What is the band gap of Fe2As? It has none, as it is a metal. With a band gap of approximately 0.8 eV, RuAs2 is a semiconductor. CaPd2As2 is a metal, with no band gap. What is the band gap of CoAs? It has none, as it is a metal. For LaPd2As2, the band gap is zero. For IrAs2, the band gap is approximately 1.0 eV.